For Rh5Y, the bandgap is zero.

Rhodium(III) sulfide is a semiconductor whose bandgap is 0.8 eV.

E_g(RhAsS) = 1.2 eV.

RhSeCl possesses a bandgap of approximately 1.4 eV.

For RhSe3, E_g = 0.7 eV.

Ta3Rh is a metal (E_g = 0 eV).

LaRhSi2 is a metal (E_g = 0 eV).

ScRh2 is a metallic conductor, and has no bandgap.

PdRhO2 is a metal (E_g = 0 eV).

URhIn5 has a bandgap of 0 eV. It is a metal.